What is the bandgap of titanium trisulphide (TiS3)? It is about 1.07 eV.

The accepted value for the bandgap of Ce4Si3S12 is approximately 2.38 eV.